Take the bandgap of Ti0.875V0.125O2 to be 2.59 eV. BaTiSe₃ is a narrow-gap material whose bandgap is 0.2 eV. Another example is K0.8Ti1.73Li0.27O4, with a bandgap of approximately 3.79 eV. Another example is Sr0.97La0.03TiO3, with a bandgap of 3.12 eV. What is the bandgap of Bi₁₂TiO₂₀? It is around 3.1 eV. The bandgap in K₂La₂Ti₃O₁₀ amounts to about 3.6 eV.